| Compound | Band gap (eV) |
|---|---|
| yttrium phosphate | 8.1 |
| Ti0.9688V0.0312O2 | 3.22 |
| Gd4Ti(SeO)4 | 0.38 |
| Rb3Ti3P5O20 | 3.54 |
| Ca2Sb2O2S3 | 2.36 |
| Tb4O4Se3 | 1.38 |
| Ti(SnO2)2 | 1.5 |
| PrMnO3 | 1.0 |
| LaOCuS | 3.1 |
| Sr2GeGa2S6O | 3.15 |